The accepted value for the band gap of tricalcium dinitride (Ca3N2) is about 1.55 eV.

Calcium magnesium silicide exhibits a band gap of about 0.26 eV.

Calcium orthostannate has a band gap of 5.05 eV.

The accepted value for the band gap of calcium diiodide (CaI2) is 6.0 eV.